Li2TeS3 has a 1.95 eV band gap. Li2PbGeS4 possesses a band gap of around 2.41 eV. What is the band gap of lithium bismuthide? It is 0.7 eV. What is the band gap of lithium chloride? It is 9.4 eV.